Experimental results

- LiMnPO4 (Pnma, from open-circuit voltage curves, on a polycrystal, for Li): electrode voltage (experimental) 4.1 V
- Na2VP2O8 (P4bm, from Na₂VP₂O₈ to NaVP₂O₈, by electrochemical cycling, for Na): electrode voltage (experimental) 3.8 V
- NaCrO2 (R-3m, roughly, in cycling about half of the sodium, for Na): electrode voltage (experimental) 3 V